| Material | Eg (eV) |
|---|---|
| ScCuCa0.01O2 | 3.91 |
| PrScO3 | 4.74 |
| Cu3ScS3 | 1.86 |
| ScV0.4P0.6O4 | 3.61 |